NaH4C3N3O4
Band gap: 5.06 eV

Al5C3N
Band gap: 2.2 eV

Mn3SnC
Band gap: 0 eV

Sc3FeC4
Band gap: 0 eV

C (diamond)
Band gap: 5.47 eV

W2C
Band gap: 0 eV